Sr2GeSe4 and BaCuSeF have band gaps of 2.0 and 3.0 eV, respectively.